compound, source, value [GPa]
"Fe2O3 (R-3c, corundum to high-pressure low-spin phase): onset of structural and high-spin to low-spin transition on compression", measured, 50